Sr2FeGe2S6O has a 2.24 eV energy gap. Another example is Li2In2GeSe6, with an energy gap of 2.3 eV. Take the energy gap of Ge30P16Te8 to be 0.62 eV. The energy gap of Ca3GeO is about 0.8 eV. For BaZnGeSe4, E_g = 2.46 eV. CeRu2Ge2 is a metal (E_g = 0 eV).